Band gap
- AgPbBiSe3: 0.48 eV
- CsPb2Cl3.57Br1.43: 4.1 eV
- Pb0.94Ge0.06Se: 0.28 eV
- CsPbPSe4: 2.08 eV
- UPb3: 0 eV
- Pb2Ge(SeO3)4: 4.1 eV